LaNiSi
Band gap: 0 eV

lithium nickelate
Band gap: 0.4 eV

TmNiSb
Band gap: 0.26 eV

Ni₃Sn₄
Band gap: 0 eV

TlNi₂S₂
Band gap: 0 eV

TlNi₂Se₂
Band gap: 0 eV

Ni₂Mo₃O₈
Band gap: 1.7 eV

NiMoO₄ (C2/m)
Band gap: 2.2 eV

La₃Ni₄P₄O₂
Band gap: 0 eV

YbNi₂
Band gap: 0 eV